Values from experiment

formula, source, magnetic order
"CuF2 (P21/c, at 1.9 K, by neutron diffraction, on a powder)", measured, antiferromagnetic
"MnB2 (P6/mmm, slightly canted, with weak ferromagnetism, by neutron diffraction and NMR)", measured, antiferromagnetic
"MnGa2Se4 (I-4, at 4.2 K, by neutron diffraction, on a powder)", measured, antiferromagnetic
"EuIrGe3 (I4mm, of the Eu moments, cycloidal, with k = (0.012, 0.012, 0.8), at 2.4 K, by resonant x-ray diffraction, on a single crystal, for Eu)", measured, antiferromagnetic
"CeSn3 (Pm-3m, down to 1.6 K, by Mössbauer spectroscopy and magnetic susceptibility, on a powder)", measured, none
"HfFeGe (P-62m, a Pauli paramagnet, down to 3 K, from the magnetic susceptibility, on a polycrystal)", measured, none
"TbNi10Si2 (P4/nmm, of the Tb moments, k = (0, 0, 1/2), at 1.6 K, by neutron diffraction, on a powder, for Tb)", measured, antiferromagnetic
"UFeSi (Pnma, by magnetic susceptibility, on a single crystal)", measured, none
"Pr (P63/mmc, a sinusoidal modulation that appears only well below 1 K, down to 0.03 K, by neutron scattering, on a single crystal)", measured, antiferromagnetic
Ga5RuU (P4/mmm), measured, none
"YbNi2 (Fd-3m, cubic Laves phase C15)", measured, ferromagnetic
"MnSb2O6 (P321, trigonal chiral P321)", measured, antiferromagnetic
"NdNiSn (Pnma, of the Nd moments, at 2 K, by magnetic susceptibility, on a single crystal, for Nd)", measured, antiferromagnetic
"MnP (Pnma, helical)", measured, antiferromagnetic
"NaMn(GeO3)2 (C2/c, by neutron diffraction, on a powder, at low temperature)", measured, antiferromagnetic
"CoP (Pnma, down to liquid-helium temperatures, by magnetic susceptibility)", measured, none
"YbRu2Ge2 (I4/mmm, of the Yb moments, incommensurate, with k = (0.352, 0, 0), at 1.9 K, by neutron diffraction, on a polycrystal, for Yb)", measured, antiferromagnetic
"MnTiO3 (R-3, powder, ilmenite, 10 K)", measured, antiferromagnetic
"Cu6Gd (Pnma, at 2 K, by neutron diffraction, on a powder)", measured, antiferromagnetic
"Fe3B7O13(OH) (R3c, powder, trigonal boracite, 1.8 K)", measured, antiferromagnetic
"Fe2P (P-62m, at 10 K, by neutron diffraction, on a powder)", measured, ferromagnetic
"YbGa5Co (P4/mmm, on a single crystal)", measured, none
"Yb2Ge2O7 (Fd-3m, in a Γ₅ pattern, with k = (0, 0, 0), at 0.05 K, by neutron diffraction, on a powder)", measured, antiferromagnetic
"Gd2NiMnO6 (P21/c, ceramic, monoclinic double perovskite P21/n)", measured, ferromagnetic
"CoTiO3 (R-3, in an A-type pattern, by elastic neutron scattering, on a single crystal, at low temperature)", measured, antiferromagnetic
"DyBi (Fm-3m, rock salt)", measured, antiferromagnetic
"Sc(MnSn)6 (P6/mmm, in a flat spiral of ferromagnetic (001) layers, at 2 K, by neutron diffraction)", measured, antiferromagnetic
"IrSiU (Pnma, by magnetic and specific-heat measurements)", measured, none
"BaCoS2 (Cmme, orthorhombic Cmma)", measured, antiferromagnetic
"Gd2Ti2O7 (Fd-3m, powder, pyrochlore)", measured, antiferromagnetic
"Mg2Nd3Sb3O14 (R-3m, powder, tripod kagome, rhombohedral pyrochlore derivative)", measured, antiferromagnetic
TlCrS2 (R3m), measured, ferromagnetic